The band gap is 3.26 eV for SbO2, 0.15 eV for La3Sb4Au3, 1.16 eV for Ge38Sb8I8, 0 eV for PtSbS, 1.85 eV for KHgSbSe3, 1.6 eV for Pb3Sb8S15, 0.59 eV for Ba2Mn2Sb2O, 0 eV for Zr5Sb3, 0.9 eV for Rb4CuSb2Cl12 and 0 eV for Na(FeSb3)4.